Band gap
- Lu2EuSe4: 1.7 eV
- Li2HgSnSe4: 1.93 eV
- Cu2I2Se6: 1.95 eV
- GeS0.63Se0.37: 1.42 eV
- Tl2Ge2Se5: 2.0 eV
- Cd0.45Mg0.55Se: 2.82 eV
- Na2ZnSe2: 2.9 eV
- CsSmGeSe4: 2.2 eV
- tin(IV) selenide: 1.0 eV
- Cu1.95Zn1.1Sn0.96Se4: 1.01 eV